Laboratory data

[measured] MnCo3 (Fm-3m, 295 K): linear thermal expansion coefficient = 14 10⁻⁶/K
[measured] CaFe(SiO3)2 (C2/c, 297 to 1273 K): linear thermal expansion coefficient = 9.9 10⁻⁶/K
[measured] FeSn (P6/mmm, powder, in the basal plane, 280 K): linear thermal expansion coefficient = 19 10⁻⁶/K
[measured] Co0.1Ni0.9Zr2 (I4/mcm, along c, 303 to 573 K): linear thermal expansion coefficient = 12 10⁻⁶/K